By experiment, one obtains for C4H8N2O2S (P-1, 173 K) a unit cell of b = 7.105 Å. Measurements on CoCr1.2Fe0.8O4 (Fd-3m) yield a unit cell of a = 8.379 Å. By experiment, one obtains for Hf4.76V0.24Ge3 (P63/mcm) a unit cell of a = 7.934 Å, c = 5.509 Å. By experiment, one obtains for TbMnO3 (Pnma, orthorhombic perovskite, Pbnm setting) a unit cell of a = 5.293 Å, b = 5.838 Å, c = 7.402 Å.